MoC0.5 has no energy gap: it is a metal. The energy gap of yttrium nickel borocarbide is 0 eV, as it is metallic. Plutonium sesquicarbide (Pu₂C₃) is metallic, so its energy gap is 0 eV. Ditantalum carbide (Ta₂C) has an energy gap of 0 eV. It is a metal. The energy gap of C₈Cs is 0 eV, as it is metallic. C (diamond) is an insulator whose energy gap is 5.47 eV.